As measured, CuH14C5N2Cl4 (P212121, 293 K) is found to have a unit cell of a = 6.017 Å, b = 12.985 Å, c = 14.644 Å, 11.00 Å³ per atom.